Some typical values of the band gap are 1.45 eV for Cs₂SnAs₂Se₉, 2.42 eV for CsSnBr0.99Cl2.01, 1.05 eV for PbSnS₂, 2.42 eV for Li₂CoSnS₄, 2.86 eV for Bi₁₂SnO₂₀ and 0.78 eV for SnZr0.58Ti0.42Se3.